Table 5. Band gap of some solids
Material	E_g (eV)
Ti4MnBi2	0
KMnCuTe2	0.95
Mn(BiTe2)2	0.17
BiMnVO5	1.8